The bandgap in CsHgNCl2O3 amounts to about 3.1 eV.

In1.6Ga0.4HgSe4 is characterized by a bandgap of 1.69 eV.

For Cu2HgGeS4, E_g = 1.6 eV.

For Hg3Te2UCl6, E_g = 2.6 eV.

RbHg is metallic, so its bandgap is 0 eV.

Hg3Li has no bandgap: it is a metal.

With a bandgap of 2.2 eV, HgO is a semiconductor.

The conduction band of K2Hg6S7 lies 1.51 eV above its valence band.

E_g(Hg0.8Cd0.2Te) = 0.17 eV.

The valence and conduction bands of Cu2HgSnSe4 are separated by approximately 0.17 eV.